| Material | Eg (eV) |
|---|---|
| Lu0.5Sc0.5FeO3 | 1.75 |
| Sr3Sc2Ag2Se2O5 | 2.4 |
| ScPdSi | 0 |
| Ba3Sc2Cu2S2O5 | 3.27 |